compound, source, unit cell
Rb2ZrI6O18 (R-3), measured, "a = 11.557 Å, c = 11.499 Å, 16.42 Å³ per atom"